| Crystal | E_g (eV) |
|---|---|
| Cs₄GeP₄S₁₂ | 3.1 |
| CsCu₅S₃ | 1.41 |
| Hg₃S₂Cl₂ | 2.56 |
| Re₆S₈Br₂ | 1.7 |
| Na₂Ga₂SiS₆ | 3.93 |
| Na₂Zn₂S₃ | 3.6 |